It takes 2.01 eV to lift an electron across the forbidden gap of Na0.35K0.65AsSe2. UAsS is metallic, so its forbidden gap is 0 eV. UAsSe is a metal, with no forbidden gap. As0.41P0.59 has a 0.19 eV forbidden gap.